CeRhSi2 is a metal ($E_g$ = 0 eV). RhAsS is known to have a band gap of about 1.2 eV. Ti2Rh is metallic, so its band gap is 0 eV. What is the band gap of La3Rh4Pb13? It has none, as it is a metal.